Values from experiment

CsHSO4 (P21/c) by measurement -> unit cell a = 7.781 Å, b = 8.147 Å, c = 7.722 Å
Sc0.91V0.09N0.83O0.15 (Fm-3m, along c) by measurement -> unit cell a = 4.502 Å
C8H12N8O5 (P-1, 200 K) by measurement -> unit cell a = 8.169 Å, b = 8.347 Å, c = 9.786 Å
Nb(SBr)2 (P-1) by measurement -> unit cell a = 6.52 Å, b = 6.58 Å, c = 7.25 Å
La2H4Se (R-3m, powder, 310 K) by measurement -> unit cell a = 4.054 Å, c = 22.609 Å
Ta5N6 (P63/mcm) by measurement -> unit cell a = 5.176 Å, c = 10.353 Å, 10.92 Å³ per atom
Na1.99Sr1.01CdSb2 (Pmc21, 170 K) by measurement -> unit cell b = 9.051 Å
Sr3Ni1.75Al0.25O7 (I4/mmm, Ruddlesden-Popper n=2, tetragonal, 300 K) by measurement -> unit cell a = 3.802 Å, c = 20.262 Å
K4MnAs2S8 (P2/c, 293 K) by measurement -> unit cell 26.67 Å³ per atom
BaIrF6 (R-3) by measurement -> unit cell a = 7.396 Å, c = 7.283 Å
Li6Eu5Sn9 (Cmcm, 293 K) by measurement -> unit cell a = 4.827 Å, b = 28.949 Å, c = 15.006 Å, 26.21 Å³ per atom
Co2As (P-62m) by measurement -> unit cell a = 11.987 Å, c = 3.587 Å, 12.40 Å³ per atom